SiP2 is a semiconductor whose band gap is 2.0 eV.

Cd3As1.32P0.68 is a narrow-gap material. Its band gap is 0.23 eV.

CdAg2(PS3)2 has a wider band gap (2.49 eV) than P2Pd3S8 (2.12 eV).

The conduction band of Ni3(PO4)2 lies 4.74 eV above its valence band.

CaPt3P is a metallic conductor, and has no band gap.

The band gap is 2.4 eV in Pb3P2S8, against 0.55 eV in Cd3P2.

What is the band gap of LaZnPO? It is around 1.5 eV.

How wide is the band gap in CdP4? It's 1.0 eV.